scandium orthovanadate
Energy gap: 3.49 eV

ScAu
Energy gap: 0 eV